For La2O3, $E_g$ = 6.0 eV.

For Bi2OS2, $E_g$ = 0.99 eV.

SrPd3O4 is a narrow-gap material. Its bandgap is around 0.22 eV.

Pb2TiOF(SeO3)2Cl ($E_g$ = 3.34 eV) is a wide-gap material.

The accepted value for the bandgap of Cs2HgSe2(H2O)2 is around 2.4 eV.

K2Cd(SeO3)2 exhibits a bandgap of 4.77 eV.